composition & method & value [Co fraction x in Ti(Fe1-xCox)] \\
\hline
TiCo (Pm-3m): Critical Co fraction x in Ti(Fe1-xCox) on the Co-rich side: long-range ferromagnetic order sets in once Fe replaces about 35% of the Co in TiCo, and is absent with less Fe & experiment & 0.65 \\